Some typical values of the bandgap are 3.9 eV for Li2ZnSiS4, 3.16 eV for Li0.2Zn0.8Ge1.2Ga0.8N3, 2.43 eV for LiMgP and 3.75 eV for Li2SrGeS4.